{"formula": "C2H5O2N (P1, 100 K)", "source": "lab-measured", "unit cell": "7.7 Å³ per atom"}
{"formula": "Sm2Sn2O7 (Fd-3m, powder, cubic pyrochlore, 5 K)", "source": "lab-measured", "unit cell": "a = 10.5 Å"}
{"formula": "Cr (Im-3m)", "source": "lab-measured", "unit cell": "a = 2.88 Å, 12.0 Å³ per atom"}
{"formula": "CaZnSiH2O5 (Cc)", "source": "lab-measured", "unit cell": "10.6 Å³ per atom"}
{"formula": "CdI2 (P3m1)", "source": "lab-measured", "unit cell": "a = 4.24 Å, c = 47.86 Å, 35.5 Å³ per atom"}
{"formula": "SiC (R3m)", "source": "lab-measured", "unit cell": "a = 3.08 Å, c = 60.49 Å, 10.4 Å³ per atom"}
{"formula": "CaAu4Cd2 (I4/mmm)", "source": "lab-measured", "unit cell": "a = 7.11 Å, c = 5.5 Å"}
{"formula": "CeSnPt (Pnma)", "source": "lab-measured", "unit cell": "a = 7.46 Å, b = 4.63 Å, c = 8.02 Å"}
{"formula": "La4PdO7 (C2/m)", "source": "lab-measured", "unit cell": "15.5 Å³ per atom"}
{"formula": "C17H23Cl2N3O2Zn (P1, 150 K)", "source": "lab-measured", "unit cell": "10.0 Å³ per atom"}
{"formula": "YTl3 (Pm-3m)", "source": "lab-measured", "unit cell": "a = 4.68 Å, 25.6 Å³ per atom"}
{"formula": "TiC0.19N0.81 (Fm-3m, 298 K)", "source": "lab-measured", "unit cell": "a = 4.26 Å"}
{"formula": "BH5N2F4 (C2/c, 200 K)", "source": "lab-measured", "unit cell": "8.7 Å³ per atom"}
{"formula": "C6H9O2N3 (P21)", "source": "lab-measured", "unit cell": "9.0 Å³ per atom"}
{"formula": "Ga2P3H3O9 (P63/m)", "source": "lab-measured", "unit cell": "a = 7.91 Å, c = 7.24 Å, 11.6 Å³ per atom"}
{"formula": "Ti3AlC2 (P63/mmc, powder)", "source": "lab-measured", "unit cell": "c = 18.58 Å"}
{"formula": "Ca0.9Eu0.1ZrO3 (Pnma, 300 K)", "source": "lab-measured", "unit cell": "a = 5.75 Å, b = 8.03 Å, c = 5.61 Å"}
{"formula": "InGaSe2 (I4/mcm)", "source": "lab-measured", "unit cell": "a = 8.05 Å, c = 6.32 Å"}
{"formula": "C14H18CoN2O5 (P1, 296 K)", "source": "lab-measured", "unit cell": "11.5 Å³ per atom"}
{"formula": "Ba5Ta4O15 (P-3m1)", "source": "lab-measured", "unit cell": "a = 5.78 Å, c = 11.82 Å, 14.2 Å³ per atom"}
{"formula": "MnH8C6O4 (C2/c, 120 K)", "source": "lab-measured", "unit cell": "9.7 Å³ per atom"}
{"formula": "NaVOPO4 (P21/c, powder, monoclinic, 300 K)", "source": "lab-measured", "unit cell": "a = 6.52 Å, b = 8.45 Å, c = 7.12 Å"}
{"formula": "Cs2NaErCl6 (Fm-3m, powder)", "source": "lab-measured", "unit cell": "a = 10.7 Å"}
{"formula": "Y5Mg5Al12Fe4Si6 (P4/mmm, 296 K)", "source": "lab-measured", "unit cell": "a = 11.7 Å, c = 4.07 Å, 17.4 Å³ per atom"}